The band gap in cadmium tellurite amounts to around 3.9 eV. The conduction band of MnCdTe2 lies 2.1 eV above its valence band. What is the band gap of SrCd2P2? It is 1.29 eV. KAgCdS2 is a semiconductor. Its band gap is 1.92 eV.